[experimental] Si (Cmcm, powder): Pressure at which the beta-tin phase is first detected on quasi-hydrostatic compression of open-framework Si24 at room temperature (onset on rising pressure, not an equilibrium boundary; Si24 stays the main phase up to 18 GPa): value = 13.8 GPa
[experimental] FeS (P4/nmm, powder, tetragonal anti-PbO type, 300 K): tetragonal to orthorhombic: value = 3.3 GPa
[experimental] LiNbO3 (R3c): Bulk modulus B = -V dP/dV of the R3c phase of LiNbO3, from its compression at pressures of the order of GPa: value = 117 GPa
[experimental] Sb (Im-3m, BCC (SbIII)): SbII (incommensurate host-guest) to SbIII (BCC), first order: value = 28 GPa
[experimental] TiC (Fm-3m, powder, 300 K): Resistance of the cubic TiC cell volume to pressure, K0 = -V dP/dV at zero pressure and 300 K (positive: the cell shrinks), from a Birch-Murnaghan fit to P-V-T data up to 8.1 GPa with K0' fixed at 4; uncertainty 6 GPa: value = 268 GPa
[experimental] GaSe (P63mc): Approximate pressure at which layered GaSe starts to turn into a disordered rocksalt phase on compression, measured on the two-layer epsilon polytype (P-6m2) rather than the four-layer P63mc stacking: value = 21 GPa
[experimental] Te2Mo (P21/m, 135 K): Approximate hydrostatic pressure at which monoclinic 1T'-MoTe2 reverts to the orthorhombic Td phase at 135 K, on decreasing pressure (the monoclinic phase is the one at higher pressure): value = 0.4 GPa
[experimental] SmNiO3 (P21/c, powder, perovskite, mixed orthorhombic/rhombohedral to mostly rhombohedral R-3c, 300 K): onset of mostly rhombohedral R-3c region at 300 K, break in Ni-O contraction: value = 30 GPa
[experimental] Te (P3121, trigonal Te-I, 300 K): Te-I to high-pressure phase (Te-II/Te-III onset), from slope change of Raman modes on compression: value = 4 GPa
[experimental] Bi2Te3 (R-3m, powder, rhombohedral tetradymite type): electronic topological transition within the rhombohedral phase: value = 3.2 GPa
[experimental] LaFeAsO (P4/nmm, powder, 295 K): Zero-pressure bulk modulus from the fall in cell volume under hydrostatic pressure up to about 8 GPa at room temperature (Murnaghan fit with B' fixed at 4.2): value = 100 GPa
[experimental] CdGeAs2 (I-42d, polycrystal, 295 K): Approximate hydrostatic pressure above which undoped CdGeAs2 undergoes a semiconductor-to-metal transition on compression at room temperature (conductivity rises by almost 3 orders of magnitude; the authors attribute it to a probable structural change, not checked by diffraction): value = 5 GPa